As measured, Sc6FeTe2 (P-62m, by resistivity, magnetisation and heat capacity, on a polycrystal) is found to have a superconducting temperature of 4.7 K.
As measured, Sc6NiTe2 (P-62m, by resistivity, magnetisation and heat capacity, on a polycrystal) is found to have a superconducting temperature of 2.7 K.
Tl2Mo6Se6 (P63/m, the highest observed) was studied experimentally, and its superconducting temperature equals 5.8 K.
Zr2Fe (I4/mcm) was studied experimentally, and its superconducting temperature equals 0.17 K.
As measured, OsB2 (Pmmn, by heat capacity, on a single crystal) is found to have a superconducting temperature of 2.1 K.
As measured, ZrOsP (P-62m, the upper end of a transition 1.7 K wide, by ac magnetic susceptibility, on a sintered polycrystal) is found to have a superconducting temperature of 7.44 K.
As measured, Ge2Pd2Yb (I4/mmm) is found to have a superconducting temperature of 1.17 K.
As measured, Pd2Sb2Sr (I4/mmm, roughly) is found to have a superconducting temperature of 0.6 K.
As measured, Sc6RhTe2 (P-62m, roughly) is found to have a superconducting temperature of 2 K.
LaAg (Pm-3m, roughly, by resistivity and heat capacity, on an arc-melted sample) was studied experimentally, and its superconducting temperature equals 1 K.